Measured properties

| formula | work function [eV], lab-measured |
|---|---|
| Sc2O3 (Ia-3, film, cubic bixbyite, 300 K) | 4.2 |
| Cr (Im-3m) | 4.5 |
| PbTiO3 (P4mm, surface, (001) face, tetragonal perovskite) | 4.3 |
| Li (Im-3m) | 2.9 |
| CeB6 (Pm-3m, (100) face, 300 K) | 2.5 |
| RuO2 (P42/mnm, film) | 6.1 |
| Nb (Im-3m, (111) face) | 4.1 |
| NiO (Fm-3m, film) | 4.5 |
| Cu (Fm-3m, (311) face) | 4.4 |
| PrB5.87 (Pm-3m, (100) face, 300 K) | 2.7 |
| WSe2 (P63/mmc, surface, (001) face, layered hexagonal) | 5.2 |